Table 6. Band gap of some solids
Material	Eg (eV)
Cd2GaAgS4	2.28
CeTmS3	1.3